MnC₂(SN)₂ is a wide-gap material. Its band gap is around 4.2 eV. How wide is the band gap in AgMnO₂? It's 1.43 eV. Take the band gap of Sm₂Mn₃Sb₄S₁₂ to be 1.5 eV. Cd0.95Mn0.05Te is a semiconductor with a band gap of approximately 1.66 eV. For PrMnO₃, the band gap is around 1.0 eV. The band gap of Cd0.89Mn0.11Te is 1.75 eV. MnHg is a metallic conductor, and has no band gap. Ca₃Mn₂O₇ is a semiconductor. Its band gap is about 1.29 eV. Mn0.55Zn0.45GeN2 is a semiconductor with a band gap of 2.6 eV. Mn₃Ga has a band gap of 0 eV. It is a metal.